Experimental results

formula & method & unit cell \\
\hline
YbCu4Ni (F-43m, powder, cubic MgCu4Sn type (ordered AuBe5 derivative)) & experiment & a = 6.94 Å \\
KF (Fm-3m) & experiment & a = 5.35 Å, 19.1 Å³ per atom \\
Ga3Cl7 (Pna21) & experiment & a = 11.82 Å, b = 8.9 Å, c = 10.57 Å, 27.8 Å³ per atom \\
MgPd2 (Pnma, powder) & experiment & a = 5.44 Å, b = 4.17 Å, c = 8.01 Å \\
Ti5.061Ge2.477Al0.462 (P63/mcm) & experiment & a = 7.56 Å, c = 5.23 Å \\
SnSeS (P-3m1) & experiment & c = 6.09 Å \\
TaH11C6Cl4O2 (P21/c, 100 K) & experiment & 12.8 Å³ per atom \\
Ti0.5Nb1.5SC (P63/mmc, 300 K) & experiment & a = 3.29 Å, c = 11.42 Å \\
Ga2Se3 (F-43m) & experiment & a = 5.41 Å \\
YbPt2B (P6222, powder, hexagonal CePt2B-type) & experiment & a = 5.25 Å, c = 7.87 Å \\
Sm2Co3Ge5 (C2/c, 295 K) & experiment & a = 11.2 Å, b = 11.89 Å, c = 5.78 Å \\
ScSnPd2 (Fm-3m) & experiment & a = 6.5 Å, 17.2 Å³ per atom \\